The gap of LaAuSb2 is 0 eV, as it is metallic.

For LaHfO2N, E_g = 3.35 eV.

LaNi12B6 is a metal (E_g = 0 eV).

The accepted value for the gap of LaPO4 is approximately 8.7 eV.

LaRhGe3 is a metallic conductor, and has no gap.

LaAlO3 has a gap of about 5.6 eV.

LaPd2Sb2 has a gap of 0 eV. It is a metal.

La2NiGe3 is a metal, with no gap.

Consider ZnLa2Se4, which has a gap of 1.86 eV.

CsLa2Ti2NbO10 exhibits a gap of 3.85 eV.